Experimental results

As measured, Ag2CdGeS4 (Pna21, at an unstated temperature, by diffuse reflectance spectroscopy) is found to have an optical gap of 2.3 eV.

ScCuCa0.01O2 (R-3m, UV-vis absorption spectra) was studied experimentally, and its optical gap equals 3.9 eV.

As measured, PtS (P42/mmc, at an unstated temperature, by diffuse reflectance) is found to have an optical gap of 1.4 eV.

WS2 (R3m, film, 1 layer, photoluminescence band centre) was studied experimentally, and its optical gap equals 2.0 eV.

As measured, CrPS4 (C2/m, optical absorption edge) is found to have an optical gap of 1.4 eV.

Cd0.995Pb0.005O (Fm-3m, film, optical absorption) was studied experimentally, and its optical gap equals 2.4 eV.

As measured, Se (P21/c, optical transmission, 10 K) is found to have an optical gap of 2.4 eV.

MgCu2SiS4 (Pmn21, at an unstated temperature, by diffuse reflectance) was studied experimentally, and its optical gap equals 3.2 eV.

CsSn2Br5 (I4/mcm, powder, diffuse reflectance) was studied experimentally, and its optical gap equals 3.3 eV.

RbZn2BO3Cl2 (R32, UV absorption (cutoff) edge) was studied experimentally, and its optical gap equals 6.3 eV.

As measured, PbI2 (P63mc, nanostructure, 4 nm, exciton photoluminescence peak wavelength, 4 K) is found to have an optical gap of 2.5 eV.

In2Se3 (P61, at an unstated temperature, from a Tauc plot of absorption, on a film) was studied experimentally, and its optical gap equals 1.9 eV.